Measured properties

| composition | thermal conductivity [W/(m K)], experimental |
|---|---|
| Zn0.9Be0.1Se (F-43m, 295 K) | 6.056 |
| PbF2 (Fm-3m, 300 K) | 1.4 |
| NaAlSi3O8 (P-1, at 300 K) | 2.35 |
| Mg3Sb2 (P-3m1, in the basal plane, 300 K) | 1.55 |
| MoS2 (P63/mmc, along c, 295 K) | 4.75 |
| SiO2 (P3221, in the basal plane, 295 K) | 7.2 |
| AgP2 (P21/c, polycrystal, subtracted, 295 K) | 1.2 |
| ZrCoBi (F-43m, polycrystal, 98.1% dense, subtracted, 295 K) | 16.2 |
| LiNbO3 (R3c, 295 K) | 4.434 |
| Pb0.6Sn0.4Se0.6Te0.4 (Fm-3m, subtracted, 295 K) | 0.49 |
| Ag8GeS6 (Pna21, polycrystal, 300 K) | 0.274 |
| SnSe (Pnma, polycrystal, 95% dense, 295 K) | 1 |
| CrN (Fm-3m, film, 300 K) | 3.4 |
| Ga2O3 (C2/m, along c, 295 K) | 15 |
| Zr3Ni3Sb4 (I-43d, polycrystal, 295 K) | 4.3 |
| TlSbS2 (P-1, 300 K) | 1.2 |